Hg7InS6Cl5 and Sr2SiS4 have band gaps of 2.54 and 4.35 eV, respectively.